Al2NpPd5 has no band gap: it is a metal.

The band gap of PdSn2 is 0 eV, as it is metallic.